Rb4CuSb2Cl12 possesses a band gap of about 0.9 eV. With a band gap of 2.47 eV, CsPbBr2.1Cl0.9 is a semiconductor. For rubidium hexachlorotellurate(IV), Eg = 2.38 eV. PbVO3Cl's band gap is 2.25 eV.